Table 3. Band gap of some solids
Material	Eg (eV)
HfNCl	3.5
NaBa4Ge3S10Cl	3.49
CsSnBr2.01Cl0.99	2.1
Ca2CuO2Cl2	2.04
Cs3Sb2Cl9	3.0
Cs2In2Cl6	3.0